| Compound | E_g (eV) |
|---|---|
| YbPd₂Sn | 0 |
| YbAl₂ | 0 |
| Cu2ZnSnS0.92Se3.08 | 1.19 |
| ZnSnO₃ | 3.5 |
| LaZn₃P₃ | 0.4 |
| Zn₅CdSe₆ | 2.43 |
| BaLa₂ZnO₅ | 4.7 |
| ZnIn₂Se₄ | 1.82 |
| Zn₄B₆O₁₃ | 5.8 |
| Zn₃In₂S₆ | 2.81 |